The gap in Ba₂ZnCu₂(SeO)₂ amounts to 2.22 eV. BaZrS₃ is known to have a gap of 1.81 eV.